## BAs (F-43m, 295 K): Peak thermal conductivity, reached at 12 GPa, at one spot of a defect-rich BAs crystal, up from 150 W/(m K) at ambient pressure; the authors attribute the rise mainly to defects being compressed, not to intrinsic phonon scattering
Measured results
value: 600 W/(m K)